| formula | unit cell, experimental |
|---|---|
| Co6Mo6C (Fd-3m, powder, 295 K) | a = 10.903 Å |
| SrPo (Fm-3m) | a = 6.796 Å |
| Ge (Fd-3m) | a = 5.66 Å |
| Pr5B2C5 (P4/ncc, 293 K) | a = 8.448 Å, c = 10.97 Å, 16.31 Å³ per atom |
| HgMo6Cl14 (Pn-3) | a = 12.706 Å, 24.42 Å³ per atom |
| Ca0.7Sr0.3TiGeO5 (P21/c, 298 K) | c = 7.168 Å |
| YP (Fm-3m) | a = 5.652 Å, 22.57 Å³ per atom |
| VC (Fm-3m) | a = 4.3 Å, 9.94 Å³ per atom |
| Yb1.058Mg0.942Ga4 (P-6m2) | a = 4.398 Å, c = 6.967 Å |
| K2OsCBr5O (Pna21) | a = 14.294 Å, b = 7.304 Å, c = 10.677 Å, 27.87 Å³ per atom |
| TlRuF6 (R-3, powder) | c = 7.74 Å |
| C10H24BrN2NaO5 (C2, 293 K) | 8.89 Å³ per atom |